- RbNbO3 (Amm2, powder, 200 K): static permittivity (experimental) 76
- CsCl (Pm-3m, 4.2 K): static permittivity (experimental) 6.68
- TlI (Cmcm, polycrystal, 293 K): static permittivity (experimental) 21.2
- Xe (Fm-3m): static permittivity (experimental) 2.23
- Fe2SiO4 (Pnma, along b): static permittivity (experimental) 8.58
- Al0.805In0.195N (P63mc, along c): static permittivity (experimental) 11.8
- CaTiO3 (Pnma, 295 K): static permittivity (experimental) 190
- LiNbZnO4 (P4122, powder): static permittivity (experimental) 14.6
- Ba5Ta2Nb2O15 (P-3m1): static permittivity (experimental) 34.2
- LiNbO3 (R3c, in the basal plane, 296 K): static permittivity (experimental) 83.6
- Bi0.5Na0.5Ti0.3Zr0.7O3 (Pnma, 295 K): static permittivity (experimental) 167
- K2MoO4 (C2/m, at room temperature, by microwave dielectric resonance, on a polycrystal): static permittivity (experimental) 6.37